Reported measurements

In the laboratory, GaSe (P63mc, film, 3 layers, scanning tunnelling spectroscopy (quasiparticle gap), 77 K) shows a band gap of 2.3 eV. In the laboratory, Al0.363Ga0.637N (P63mc, optical transmittance and reflectance) shows a band gap of 4.06 eV. In the laboratory, TiO2 (I41/amd, film, anatase, UV-vis absorption) shows a band gap of 3.32 eV. In the laboratory, Sb2Se3 (Pnma, film, 295 K) shows a band gap of 1.04 eV.